CdSc2S4 has a wider bandgap (2.3 eV) than BiCuOS0.5Se0.5 (0.89 eV). AgSb0.3Bi2.7S5 is known to have a bandgap of approximately 0.6 eV. Consider CuFeS2, which has a bandgap of 0.53 eV.